Cs2FeAgCl6 exhibits a forbidden gap of around 1.55 eV. With a forbidden gap of about 2.24 eV, Cs3AuP2Se8 is a semiconductor.